{"formula": "Rb5LiSi2NiO8 (C2/c)", "source": "lab-measured", "unit cell": "17.51 Å³ per atom"}